| composition | unit cell, measured |
|---|---|
| BaCu2GeSe4 (P3121, 296 K) | c = 16.27 Å |
| NaCrSi2O6 (C2/c) | 10.5 Å³ per atom |
| ThGe (Fm-3m) | a = 6.05 Å, 27.6 Å³ per atom |
| C8H6Br2Cl2CuN4 (P21/c, 130 K) | 13.5 Å³ per atom |
| C4H4O3N2 (P-1, 150 K) | 9.1 Å³ per atom |
| C3Br (Fdd2, 150 K) | a = 13.65 Å, b = 21.69 Å, c = 12.51 Å, 19.3 Å³ per atom |
| LiBH6N (P212121, 298 K) | a = 6.9 Å, b = 7.69 Å, c = 11.91 Å, 8.8 Å³ per atom |
| C4H3O4Br (P21/c, 299 K) | 13.0 Å³ per atom |
| Mg2GeRh5B2 (P4/mbm) | a = 9.32 Å, c = 2.91 Å |
| C24H13N10 (P-1, 200 K) | 10.9 Å³ per atom |
| H9OsN7Cl2 (Pnma) | a = 13.57 Å, b = 10.46 Å, c = 6.87 Å, 12.8 Å³ per atom |
| Ba(ZnSn)2 (P4/nmm) | a = 4.75 Å, c = 11.33 Å |